Copper manganese antimonide is metallic, so its energy gap is 0 eV.

NaSbTe2 and antimony(III) sulfide (Sb2S3) have energy gaps of 0.47 and 1.7 eV, respectively.

The accepted value for the energy gap of Ga0.938In0.062As0.059Sb0.941 is 0.64 eV.

For RuSbTe, $E_g$ = 0.5 eV.

The energy gap in Mg3Sb1.2Bi0.8 amounts to 0.24 eV.

Antimony arsenide has an energy gap of 0 eV. It is a metal.

CdGa4Sb4Te has a wider energy gap (0.8 eV) than Ce3Pt3Sb4 (0.08 eV).

What is the energy gap of Ce3Sb4Au3? It is 0.07 eV.